Measured properties

Experiment gives KI (Fm-3m, 298.15 K) a Grüneisen parameter of 1.63.

Experiment gives CsBr (Pm-3m, 298.15 K) a Grüneisen parameter of 1.93.

Experiments find that Pb (Fm-3m, 298 K) has a Grüneisen parameter of 2.65.